PrRu₄Sb₁₂
Band gap: 0 eV

chromium antimony trisulfide (CrSbS₃)
Band gap: 0.9 eV